Going from Hg2Nb2O7 to Cu3NaSn2O6, the band gap rises from 1.8 eV to 2.2 eV.

Another example is GdV2BiO8, with a band gap of 2.6 eV.

The band gap in Sr0.95Ti0.995Cu0.005O3 amounts to approximately 3.3 eV.

The conduction band of Sr4V2(Se2O7)3 lies 2.66 eV above its valence band.

Consider GeFe2O4, which has a band gap of about 2.3 eV.